Forbidden gap
- Cu0.88Ag0.1InTe2: 0.96 eV
- GST-225: 0.5 eV